Measured properties

- NdGa (Cmcm, from magnetisation at 0.01 T): Curie temperature (experimental) 42 K